Tm(FeGe)2
Band gap: 0 eV

CuLa3GeSe7
Band gap: 2.0 eV

Ba3Ir4Ge16
Band gap: 0 eV

Sr1.3Pb0.7GeSe4
Band gap: 1.65 eV